Take the energy gap of Cs2NaVCl6 to be approximately 2.64 eV.

Cs2SnCl2.57Br3.43 is a wide-gap material. Its energy gap is about 3.51 eV.

With an energy gap of about 3.6 eV, CsLaGeS4 is a wide-gap material.

Eg(CsAgPSe3) = 2.55 eV.